It takes approximately 1.6 eV to lift an electron across the bandgap of trimagnesium diphosphide.

The valence and conduction bands of CeCd3P3 are separated by 0.75 eV.

The bandgap in lithium zinc thiophosphate amounts to around 3.38 eV.

Cs6Sn2Se4(PSe5)2 is a semiconductor. Its bandgap is about 2.09 eV.

TlBiP2S6 possesses a bandgap of about 1.81 eV.

For silicon diphosphide, the bandgap is 2.0 eV.

SmFe4P12 has a bandgap of 0 eV. It is a metal.

The conduction band of Zn3(PS4)2 lies about 3.3 eV above its valence band.

Li3AlP2 is a semiconductor with a bandgap of 2.75 eV.

V2PO5 is a narrow-gap material. Its bandgap is 0.48 eV.